Experimental results

[experimental] LaRhSi3 (I4mm, at a low temperature, from the heat capacity, on a polycrystal): Sommerfeld coefficient = 6 mJ/(mol K²)
[experimental] K(NiS)2 (I4/mmm, from 1.8 to 20 K, from the heat capacity, on a polycrystal): Sommerfeld coefficient = 68 mJ/(mol K²)
[experimental] FeSe (P4/nmm, roughly, in a field of 14 T, by heat capacity, on a single crystal): Sommerfeld coefficient = 5.9 mJ/(mol K²)